Laboratory data

As measured, Fe3Pd2 (P4/mmm) is found to have a unit cell of c = 3.69 Å.
As measured, SmAsS (Pnma) is found to have a unit cell of a = 17.113 Å, b = 3.854 Å, c = 3.906 Å, 21.47 Å³ per atom.